Band gap
- Cs₂Sn₂Br₃I₃: 1.56 eV
- K₂Au₂SnS₄: 2.78 eV
- Cu₂BaSnS₄: 1.95 eV
- lead tin tetrafluoride: 3.5 eV
- Sn₃PO₅F: 3.62 eV
- SrZnSnS₄: 2.83 eV